Another example is BaCu₃GaS₄, with a band gap of 2.2 eV.

The accepted value for the band gap of Pb₂As₂S₅ is 1.64 eV.

The band gap is 3.2 eV in CdAlInS₄, against 3.1 eV in boron monosulfide.

For CuV₂S₄, the band gap is zero.

Take the band gap of Hg₃Bi₂S₂Cl₈ to be 3.26 eV.

With a band gap of about 1.88 eV, BaHf0.45Zr0.55S3 is a semiconductor.

The valence and conduction bands of Gd₂SO₂ are separated by 4.6 eV.

The band gap in Sn₂SbS₂I₃ amounts to about 1.5 eV.

Nickel cobalt sulphide (NiCo₂S₄) is a metal, with no band gap.